How wide is the gap in Sm₂Te₃? It's 0.7 eV. SmTaO₄'s gap is 3.68 eV. CsCdSmSe₃ has a wider gap (2.47 eV) than Sm₄GaSbS₉ (2.23 eV). SmSF is a semiconductor whose gap is 2.53 eV. SmTe's gap is approximately 0.63 eV.